AgCrO2
Band gap: 1.68 eV

AgGa0.5In0.5Se2
Band gap: 1.4 eV

Ag5Zn8
Band gap: 0 eV

Ag2ZnGeS4
Band gap: 2.5 eV

AgCl
Band gap: 3.2 eV

Cs2Ag2SnS4
Band gap: 2.72 eV

Cs2AgSbBr6
Band gap: 1.64 eV

Rb2Ag2GeSe4
Band gap: 1.83 eV

CrAg(PS3)2
Band gap: 1.32 eV

Cs2BiAgCl6
Band gap: 2.77 eV